Values from experiment

Researchers measured RbF (Fm-3m) and found that its shear modulus is 13 GPa.